Cu2MnSnSe4's band gap is around 0.88 eV.

Consider Sn2S3, which has a band gap of 1.1 eV.

CsSnCl0.3Br2.7 (E_g = 1.87 eV) is a semiconductor.

CeSn3 is a metal (E_g = 0 eV).

For CuCrSnSe4, E_g = 0.5 eV.

Another example is Sn3O4, with a band gap of 2.9 eV.